PRhTa has a band gap of 0 eV. It is a metal. Hf2Rh has a band gap of 0 eV. It is a metal. LaRh3Si2 is a metal, with no band gap. Mo0.8Rh0.2 is a metal, with no band gap. For La3Rh4Sn13, the band gap is zero. UAlRh has a band gap of 0 eV. It is a metal. Rh has no band gap: it is a metal. Ce2RhIn8 is a metal, with no band gap. URh2Ge2 has a band gap of 0 eV. It is a metal. LaRh5 is metallic, so its band gap is 0 eV.